Sr2SnS3F2 is known to have a band gap of 3.06 eV. BaF2 has a band gap of 10.59 eV. The band gap of KCdCO3F is about 5.11 eV. Another example is Ag2ZrF2(SeO3)2, with a band gap of 3.12 eV. What is the band gap of BaBrF? It is 8.3 eV. The valence and conduction bands of C20H6F12N2S2 are separated by about 2.91 eV. The band gap of SrFBiS2 is around 1.07 eV. The band gap in AgF2 amounts to 2.2 eV. The band gap is 9.8 eV in LiBaF3, against 2.8 eV in AgF.